Some typical values of the bandgap are 3.1 eV for CsHgNCl2O3, 4.4 eV for SrTa2O6 (orthorhombic), 1.2 eV for BiMn2O5, 2.1 eV for UO2, 3.5 eV for LaVO4, 2.0 eV for TbO2, 2.82 eV for Ca4Bi6O13, 1.7 eV for Ni2Mo3O8, 3.4 eV for PbHfO3 and 3.16 eV for SrGeOSe2.